Experimental results

## Tb (P63/mmc, 295 K)
Measured results
elastic constant C11: 68.55 GPa

## NaBrO3 (P213, 298 K)
Measured results
elastic constant C11: 55.78 GPa

## MgAl2O4 (Fd-3m, 293 K)
Measured results
elastic constant C11: 281.3 GPa

## Te (P3121)
Measured results
elastic constant C11: 33 GPa

## Fe0.943O (Fm-3m)
Measured results
elastic constant C11: 217 GPa

## Mn0.98Mg0.01Ca0.01CO3 (R-3c)
Measured results
elastic constant C11: 223.9 GPa

## LiIO3 (P63, at room temperature, by ultrasonic pulse-echo overlap, on a single crystal)
Measured results
elastic constant C11: 82.9 GPa

## Fe0.107Ni0.893 (Fm-3m, 4 K)
Measured results
elastic constant C11: 262.7 GPa

## MnAlCu2 (Fm-3m, 300 K)
Measured results
elastic constant C11: 136.1 GPa

## Mo (Im-3m, 300 K)
Measured results
elastic constant C11: 462 GPa

## Ag3Au (Fm-3m)
Measured results
elastic constant C11: 138.5 GPa

## NaCl (Fm-3m, 4.2 K)
Measured results
elastic constant C11: 57.33 GPa

## Na0.968Ca0.032Al0.968Mg0.032Si2O6 (C2/c)
Measured results
elastic constant C11: 265.4 GPa

## Lu (P63/mmc, 295 K)
Measured results
elastic constant C11: 86.2 GPa

## Be2SiO4 (R-3)
Measured results
elastic constant C11: 341.9 GPa

## Fe2CoO4 (Fd-3m)
Measured results
elastic constant C11: 257.1 GPa

## CdSe (P63mc)
Measured results
elastic constant C11: 74.1 GPa

## SrTiO3 (Pm-3m, cubic perovskite, 300 K)
Measured results
elastic constant C11: 315 GPa

## PbF2 (Fm-3m)
Measured results
elastic constant C11: 96.08 GPa

## CeRu4Sb12 (Im-3, filled skutterudite, 77 K)
Measured results
elastic constant C11: 152 GPa

## KLiSO4 (P63, 295 K)
Measured results
elastic constant C11: 57 GPa

## CsCaF3 (Pm-3m)
Measured results
elastic constant C11: 102 GPa

## BAs (F-43m, 295 K)
Measured results
elastic constant C11: 291 GPa

## NaNO3 (R-3c, by ultrasonic pulse echo, on a single crystal)
Measured results
elastic constant C11: 56.8 GPa

## TiB2 (P6/mmm, 300 K)
Measured results
elastic constant C11: 654.4 GPa

## HgCl (I4/mmm)
Measured results
elastic constant C11: 18.75 GPa

## BeO (P63mc)
Measured results
elastic constant C11: 460 GPa

## BP (F-43m)
Measured results
elastic constant C11: 354 GPa

## Ca3TaGa3(SiO7)2 (P321)
Measured results
elastic constant C11: 156.3 GPa

## Nb (Im-3m, 77 K)
Measured results
elastic constant C11: 250.3 GPa

## HgSe (F-43m)
Measured results
elastic constant C11: 62.2 GPa

## CsNiCl3 (P63/mmc, 295 K)
Measured results
elastic constant C11: 37.7 GPa